RbSmGeSe4
Band gap: 2.2 eV

InSb2Se4Br
Band gap: 1.35 eV